CoLu3 is a metal, with no bandgap.

Lu0.5Nd0.5VO4 is a wide-gap material. Its bandgap is 3.65 eV.

The bandgap of Os2Lu is 0 eV, as it is metallic.

For Lu2SO2, E_g = 4.48 eV.